What is the band gap of Zn₄B₆O₁₂Se? It is 4.42 eV.

The band gap of ZnS is about 3.67 eV.

It takes around 1.54 eV to lift an electron across the band gap of Cd0.9482Zn0.0518Te.

The band gap of Ag₅Zn₈ is 0 eV, as it is metallic.